Nb3Si has no bandgap: it is a metal.

Y6Si2.5S14 possesses a bandgap of around 2.4 eV.

Cu6Si6O24H12 ($E_g$ = 3.8 eV) is a wide-gap material.

Ca6SiGeO2 has a bandgap of 0.84 eV.

$E_g$(Mg2Ge0.8Si0.2) = 0.71 eV.

Iridium trisilicide is a metallic conductor, and has no bandgap.